CeSF (E_g = 2.08 eV) is a semiconductor. What is the band gap of CeIrIn5? It has none, as it is a metal.